Ni₅Zr is a metallic conductor, and has no bandgap.

InNi₃ has no bandgap: it is a metal.